Values from experiment

By experiment, one obtains for AgCl (Fm-3m) a Poisson's ratio of 0.41. Measurements on AlNi (Pm-3m) yield a Poisson's ratio of 0.31. Measurements on Ca3Al2Si3O12 (Ia-3d, 295 K) yield a Poisson's ratio of 0.23. Measurements on Ta (Im-3m, polycrystal, 295 K) yield a Poisson's ratio of 0.34. Measurements on Mn2AlB2 (Cmmm, polycrystal, 97.2% dense, 300 K) yield a Poisson's ratio of 0.19. Measurements on Ho3NbO7 (Fm-3m, 97.8% dense) yield a Poisson's ratio of 0.28. By experiment, one obtains for SiC (F-43m) a Poisson's ratio of 0.17. Measurements on V (Im-3m, polycrystal, 295 K) yield a Poisson's ratio of 0.37.